| Compound | $E_g$ (eV) |
|---|---|
| Cs2SnP2Se6 | 2.06 |
| Cs3Sb0.48Bi1.52Cl9 | 2.88 |
| CsZnHoTe3 | 2.12 |
| CsCuCe2S6 | 2.0 |
| caesium triiodide | 1.79 |
| caesium bromide (CsBr) | 7.3 |
| CsPbPSe4 | 2.08 |
| Cs3Sb0.96Bi1.04Cl9 | 2.83 |
| CsSnBr0.99Cl2.01 | 2.42 |
| Cs2Nb4O11 | 3.7 |